Experimental results

compound, source, value [°C]
"HfC (Fm-3m): Critical (consolute) temperature of the miscibility gap in the rock-salt HfC-TiC solid solution. Below it, mid-range (Hf,Ti)C unmixes into Hf-rich and Ti-rich cubic carbides; above it, Ti replaces Hf in any proportion", experimental, 1780